{"formula": "AuI (P42/ncm, powder): linear compressibility along a, -(1/a) da/dP, at ambient pressure", "source": "experimental", "value [1e-2 1/GPa]": 1.98}